Gap
- K₂Cu₂ThS₄: 2.17 eV
- CuTlTe₂: 0.9 eV
- LiCu₃TiTe₄: 1.34 eV
- BaScCuS₃: 2.06 eV